Reported measurements

| formula | unit cell, experimental |
|---|---|
| K2SbAu (Cmcm) | b = 7.857 Å |
| C2H9N11O8 (C2/c, 295 K) | a = 11.892 Å, b = 8.131 Å, c = 13.038 Å |
| PrMnPO (P4/nmm) | a = 4.006 Å, c = 8.707 Å |
| FePO4 (P21/c, 295 K) | 13.69 Å³ per atom |
| TaFeGe (Pnma) | a = 6.241 Å, b = 3.781 Å, c = 7.253 Å |
| CaFeSeO (Pnma, orthorhombic layered, corner-shared FeSe2O2 tetrahedra, Pnma setting, 300 K) | a = 5.918 Å, b = 3.88 Å, c = 13.193 Å |
| Na3PaF8 (I4/mmm, 100 K) | a = 5.441 Å, c = 10.848 Å, 13.38 Å³ per atom |
| Nd2Co7B3 (P6/mmm) | a = 5.135 Å, c = 12.737 Å, 12.12 Å³ per atom |
| Mg3Fe2Si3O12 (Ia-3d) | a = 11.476 Å, 9.45 Å³ per atom |
| Fe0.56Pd0.44 (Fm-3m, 80 nm) | a = 3.814 Å |
| Eu3SiO (Pnma, 100 K) | a = 7.038 Å, b = 9.95 Å, c = 7.014 Å |
| Al9Co2 (P21/c) | c = 8.556 Å |